Values from experiment

KBr (Fm-3m, load 1.96 N) by measurement -> Knoop hardness 0.069 GPa
Al2SiO5 (P-1) by measurement -> Knoop hardness 7.8 GPa